Table 3. Gap of some solids
Material	$E_g$ (eV)
Dy4GaSbS9	2.58
cadmium monoantimonide	0.45
cerium diantimonide (CeSb2)	0
Ba2Mn2Sb2O	0.59
CsHgSbSe3	1.65
caesium silver antimony bromide (Cs2AgSbBr6)	1.64